Consider Tm2O3, which has a forbidden gap of around 5.4 eV.

The valence and conduction bands of Cu2O are separated by 2.1 eV.

NbO has a forbidden gap of 0 eV. It is a metal.

NpBe13 is a metallic conductor, and has no forbidden gap.

NpSn3 has no forbidden gap: it is a metal.

For NpPt3, the forbidden gap is zero.

UNi2Ge2 is a metal, with no forbidden gap.

The forbidden gap of LaNi3Cu2 is 0 eV, as it is metallic.

What is the forbidden gap of Pt0.5Ni0.5? It has none, as it is a metal.

BaY2NiO5's forbidden gap is 2.3 eV.